{"formula": "CsNdZnTe3 (Cmcm, 153 K)", "source": "experimental", "unit cell": "a = 4.47 Å, b = 16.66 Å, c = 11.87 Å, 36.8 Å³ per atom"}
{"formula": "Co2MnO4 (Fd-3m, powder, cubic spinel)", "source": "experimental", "unit cell": "a = 8.26 Å"}